Table 3. Gap of some solids
Material	E_g (eV)
LaFe2As2	0
La2Ti2O7	3.8
LaNiSn	0
LaS0.254Se0.746F	2.28